SrEr2S4 is a wide-gap material whose bandgap is 3.54 eV.

The valence and conduction bands of Sr2GeSe4 are separated by 2.0 eV.

E_g(Sr3AlSb3) = 0.7 eV.

The valence and conduction bands of Sr3SbN are separated by about 1.15 eV.